Band gap
- magnesium nickel hydride: 1.68 eV
- Zn0.4Mg0.6WO4: 4.76 eV
- Mg2Ge0.2Si0.8: 0.79 eV
- CeMg: 0 eV
- MgBi₂O₆: 1.8 eV
- lithium magnesium germanate (Li₂MgGeO₄): 5.47 eV